HgS is a semiconductor whose band gap is 2.0 eV. Pb3.0SBr2.6I1.5 is a semiconductor with a band gap of 2.33 eV. SbI3(S8)3 is characterized by a band gap of approximately 2.52 eV. NbMo6S8 is a metal (E_g = 0 eV).